In the laboratory, GaFe0.5Cr0.5Co2 (Fm-3m, 4.2 K) shows a saturation moment per atom of 0.995 μB.